Values from experiment

composition, source, static permittivity
"GdTiTaO6 (Pnma, 98% dense)", measured, 37.9
"MgO (Fm-3m, 300 K)", measured, 9.83